Nb3B4 is a metal, with no band gap.

SrNb2V2O11 possesses a band gap of 2.01 eV.

LiNb0.11Ta0.89O3 exhibits a band gap of 4.01 eV.

NbS2Cl2 possesses a band gap of 1.89 eV.

Strontium pyroniobate (Sr2Nb2O7) ($E_g$ = 3.9 eV) is a wide-gap material.

Na2CaV4O12 has a band gap of 2.92 eV.